Table 5. Band gap of some solids
Material	Eg (eV)
HfS0.51Se1.49	1.35
Y6Si2.5S14	2.4
Tl₄GeS₄	2.1
RbZnAgS₂	2.05